Experimental results

formula	unit cell (experimental)
C3H4ON2S (P-1, 123 K)	10.56 Å³ per atom
K3SbSe4 (R3c)	a = 11.375 Å, c = 13.596 Å, 31.74 Å³ per atom
SrAgSeF (P4/nmm)	a = 4.165 Å
Mo5PB2 (I4/mcm, powder, tetragonal Cr5B3 type, 300 K)	a = 5.973 Å, c = 11.076 Å
Mo0.768Ti0.032B1.76C0.24 (P6/mmm)	a = 3.048 Å, c = 3.094 Å
MgB1.874C0.126 (P6/mmm)	a = 3.065 Å, c = 3.522 Å
NiBr2C8H8N4 (I4122, powder, tetragonal diamond-like coordination network, 120 K)	a = 7.507 Å, c = 19.538 Å
Sr2Pr(FeO3)3 (C2/c, 80 K)	b = 5.444 Å
Mg0.6Co2.4O4 (Fd-3m)	a = 8.1 Å
C8H11N5 (P-1, 173 K)	9.57 Å³ per atom
K2SbCl3F2 (P212121, 296 K)	a = 7.632 Å, b = 8.179 Å, c = 12.793 Å, 24.95 Å³ per atom
CsAl3Se8O21 (P-62c, 293 K)	a = 10.419 Å, c = 10.332 Å, 14.72 Å³ per atom
Nd3Pd6Sb5 (Pmmn)	a = 4.431 Å, b = 13.412 Å
La2ZnIrO6 (P21/c, powder, 4 K)	a = 5.592 Å, b = 5.691 Å
Na2TeO4 (P21/c)	13.20 Å³ per atom
CaBPO5 (P3121)	a = 6.68 Å, c = 6.612 Å, 10.65 Å³ per atom
K2ZrHF7 (Pbca, 203 K)	a = 8.521 Å, b = 13.364 Å, c = 11.446 Å, 14.81 Å³ per atom
KI (Fm-3m)	a = 7.066 Å, 44.09 Å³ per atom
LaYO3 (Pnma, powder)	a = 6.086 Å, b = 8.511 Å, c = 5.89 Å
CePt3Si (P4mm, tetragonal, non-centrosymmetric)	a = 4.072 Å, c = 5.442 Å
C7H4AgN4 (P-1, 293 K)	11.72 Å³ per atom
YbPdAs (P-62m, powder, hexagonal ZrNiAl-type, 300 K)	a = 7.002 Å, c = 3.914 Å
C6H16O4P2 (P-1, 294.2 K)	a = 5.109 Å, b = 6.242 Å, c = 8.88 Å
As2PdO6 (P-31m, powder, 5 K)	c = 4.656 Å